Table 2. Bandgap of some solids
Material	E_g (eV)
Hf3Co(CuS4)2	0.22
copper manganese tin selenide	0.88